Cu3YS3 and YOF have band gaps of 1.78 and 7.2 eV, respectively.